TeO3
Band gap: 3.25 eV

Te2P2O9
Band gap: 4.3 eV

Sb2Te3
Band gap: 0.3 eV

CsInTe2
Band gap: 2.16 eV

BiTeBr
Band gap: 0.62 eV

Ce2TeO2
Band gap: 2.1 eV

Tl2Te3
Band gap: 0.7 eV

Ba3Zn6(TeO6)(Si2O7)2
Band gap: 4.4 eV

Ge8Sb2Te11
Band gap: 0.58 eV

AgTe3
Band gap: 0 eV